Ga1.4In0.6O3 possesses a forbidden gap of 3.98 eV. Another example is CuIn2Se3.5, with a forbidden gap of about 1.22 eV. AgInTe2's forbidden gap is 0.96 eV. CdIn2S4 has a forbidden gap of 2.28 eV. It takes around 2.9 eV to lift an electron across the forbidden gap of Zn2In2O5. What is the forbidden gap of Na3InP2? It is approximately 1.37 eV.